It takes 3.34 eV to lift an electron across the band gap of Pr₃WO₆Cl₃. The band gap in Li₂WO₄ amounts to 4.1 eV.